What is the band gap of Na2MoO4? It is 4.57 eV.

Na2ZnSe2 (Eg = 2.9 eV) is a semiconductor.

Na3Si17 has no band gap: it is a metal.

The band gap of Na8Sn2(Ge2S6)2 is about 2.06 eV.

What is the band gap of NaSbTe2? It is around 0.47 eV.

Eg(NaSnP) = 0.95 eV.